The valence and conduction bands of SrNb2V2O11 are separated by 2.01 eV. Sr2PbO4's bandgap is about 1.75 eV.